What is the band gap of SmMo6Se8? It has none, as it is a metal. The conduction band of MoWS4 lies about 1.4 eV above its valence band.